How wide is the forbidden gap in Tl₂Sn₂S₅? It's 1.17 eV. OsS₂ has a forbidden gap of approximately 2.0 eV. Tl₄GeS₄ is a semiconductor with a forbidden gap of 2.1 eV. OsAsS (Eg = 1.3 eV) is a semiconductor. Hf₂Se₃S has a 1.35 eV forbidden gap. Al₂Ag₂Bi₂S₃Cl₈ possesses a forbidden gap of 2.2 eV.